SrTiN2 ($E_g$ = 1.63 eV) is a semiconductor. The bandgap of Sr0.5Rb0.5BiO3 is 0 eV, as it is metallic. The accepted value for the bandgap of distrontium titanate (Sr2TiO4) is approximately 3.52 eV. The conduction band of Sr0.93La0.07TiO3 lies 3.15 eV above its valence band.